Ba2SnSe3F2 ($E_g$ = 2.49 eV) is a semiconductor. Cu2BaSnSe2S2 has a bandgap of 1.63 eV. BaSn(PO4)2's bandgap is around 3.65 eV. The bandgap of Ba2YTaO6 is around 4.6 eV. BaGa4Se7 is characterized by a bandgap of 2.64 eV. BaFe2(PO4)2 exhibits a bandgap of 1.5 eV. BaZn2As2's bandgap is 0.23 eV. For BaTi2O5, the bandgap is approximately 3.4 eV. Take the bandgap of BaScCuS3 to be 2.06 eV. The conduction band of Ba2Hf0.96Zr1.04S6 lies approximately 1.92 eV above its valence band.